AgIn5Te8 (alloy) and VAl(TeO4)2 have band gaps of 0.99 and 2.9 eV, respectively.

CsCdTmTe3 is a semiconductor whose band gap is 2.01 eV.

MgZn3Te4 is a semiconductor whose band gap is approximately 2.4 eV.

Ga2Se0.3Te2.7's band gap is approximately 1.15 eV.

RhTeCl is known to have a band gap of around 0.7 eV.